| Crystal | Band gap (eV) |
|---|---|
| YbCuGe | 0 |
| RbH | 4.91 |